The band gap in cesium hexabromotellurate(IV) amounts to 2.2 eV.

Sn1.03Te (Eg = 0.21 eV) is a narrow-gap material.